Some typical values of the energy gap are 1.1 eV for InSbSe3, 0.52 eV for CuAuSe4, 0 eV for niobium diselenide, 0.29 eV for Pb7Bi4Se13, 0.3 eV for Bi2Te2Se, 0.25 eV for BaFe2Se3, 1.65 eV for CuGa0.95In0.05Se2, 0 eV for Rb3Cu8Se6, 1.2 eV for InCuSeS and 1.66 eV for HfS1.36Se0.64.